Fe0.95O (Fm-3m) | experimental | elastic constant C44 48.3 GPa
ErVO4 (I41/amd) | experimental | elastic constant C44 50.1 GPa
Fe0.41Ni0.59 (Fm-3m) | experimental | elastic constant C44 112 GPa
Pb3MgNb2O9 (Pm-3m) | experimental | elastic constant C44 67.6 GPa
FePd (P4/mmm, L10 ordered (CuAu type), 300 K) | experimental | elastic constant C44 95 GPa
LiNbO3 (R3c, at constant electric field, at about 296 K, from ultrasonic velocities, on a single crystal of nearly congruent composition) | experimental | elastic constant C44 59.7 GPa
Ti (P6/mmm, 300 K) | experimental | elastic constant C44 70.5 GPa
Te (P3121, at room temperature, on a single crystal) | experimental | elastic constant C44 30.9 GPa
Mo3Sb7 (Im-3m, cubic, 300 K) | experimental | elastic constant C44 65 GPa
PbMg0.333Nb0.667O3 (Pm-3m, cubic perovskite, 300 K) | experimental | elastic constant C44 68.5 GPa
Ca3TaGa1.5Al1.5Si2O14 (P321, 296 K) | experimental | elastic constant C44 48.2 GPa
UPt3 (P63/mmc, at room temperature, by resonant ultrasound spectroscopy, on a single crystal) | experimental | elastic constant C44 37.9 GPa
PbTiO3 (P4mm, perovskite, 300 K) | experimental | elastic constant C44 65 GPa
WC (P-6m2) | experimental | elastic constant C44 328 GPa
Sr2RuO4 (I4/mmm, 300 K) | experimental | elastic constant C44 65.7 GPa
Zr0.88Ce0.12O2 (P42/nmc) | experimental | elastic constant C44 59 GPa